| compound | Young's modulus [GPa], measured |
|---|---|
| Ti3AlCN (P63/mmc, 300 K) | 330 |
| Zr0.89Ti1.11O4 (Pbcn, 98.2% dense) | 167 |
| Sc2O3 (Ia-3, powder) | 229 |
| Er4Hf3O12 (Fm-3m, 295 K) | 205 |
| HfTa4C4.7 (Fm-3m, 97.7% dense) | 459 |
| TiSi (Pnma, polycrystal) | 264 |
| KTi2BiO6 (P4mm) | 120 |
| Zr0.463Nb0.537C (Fm-3m) | 445 |
| Ti0.9V0.1C (Fm-3m) | 471 |
| Nb1.08Mn1.92 (P63/mmc) | 203.4 |
| Si2N2O (Cmc21, polycrystal, 100% dense) | 216.5 |
| Dy3Nb0.5Ta0.5O7 (Fm-3m, ceramic, defect fluorite, 300 K) | 207.6 |
| TiZrCN (Fm-3m) | 430 |
| Ta0.33Fe0.22Al0.45 (P63/mmc) | 286 |
| TaNbCr2O8 (P42/mnm) | 291 |
| Mg3Sb1.5Bi0.49Te0.01 (P-3m1) | 36.58 |
| Mo0.869Ti0.120C0.011 (Im-3m, 295 K) | 285.6 |
| Al2O3 (R-3c) | 401.2 |
| B4C (R-3m, ceramic, rhombohedral boron carbide, 300 K) | 442 |
| Ni0.54Cu0.46 (Fm-3m, film) | 163 |
| TiC0.97 (Fm-3m, 296 K) | 444 |
| Ge0.98Ga0.02Te (R3m) | 57.5 |